Table 3. Band gap of some solids
Material	Eg (eV)
SrCdGeSe4	1.9
germanium diarsenide	1.06
magnesium germanide	0.54
Ca6SiGeO2	0.84
BaCdGeS4	2.58
CoGeTe	0.6
Ba4Ge3S9Cl2	2.91
germanium monosulfide (GeS)	1.65
rubidium germanium trichloride (RbGeCl3)	3.9
SrGe2O3S2	3.73